Measured properties

composition	value (experimental) [K]
Mn2AlB2 (Cmmm): Neel temperature (antiferromagnetic order) with 26% of the Mn in Mn2AlB2 replaced by Fe, up from 315 K undoped	350
Ca(FeAs)2 (I4/mmm): Antiferromagnetic (spin-density-wave) ordering temperature, on warming, of CaFe2-xNixAs2 with x = 0.027 (1.35% of Fe replaced by Ni); 172 K when undoped	128
Cr2CuSe4 (Fd-3m, polycrystal): Ferromagnetic Curie temperature (approximate) of CuCr2Se4 with half of the Cu replaced by Zn, down from 450 K without Zn	390
Tl(NiSe)2 (I4/mmm, (001) face): Temperature at which the metastable (√2×√2)R45° reconstruction of the Tl-terminated (001) cleavage surface (half a Tl layer) turns irreversibly into the (2×1) stripe reconstruction on slow warming; the change begins at 120 K and is complete at 126 K	123
UCoGa (P-62m): Ferromagnetic Curie temperature (approximate) under 6 GPa of hydrostatic pressure (compression, not biaxial strain), down from 48 K at ambient pressure	30
MnCoSi (Pnma): Tricritical temperature of the field-driven antiferromagnetic-to-ferromagnetic (metamagnetic) transition in MnCoSi with 8% of the Si replaced by Ge; the transition is first order below this temperature and continuous above it	262
SrHfO3 (Pm-3m, powder): Temperature above which SrHfO3 is cubic Pm-3m; below it (seen from 1353 K down to 1000 K) antiphase rotation of the oxygen octahedra orders it into tetragonal I4/mcm, by a transition consistent with second order	1360
BaTiO3 (R3m, powder): Ferroelectric Curie temperature (tetragonal to cubic paraelectric) of BaTiO3 with no Hf (x = 0), the reference of a Hf-for-Ti series	385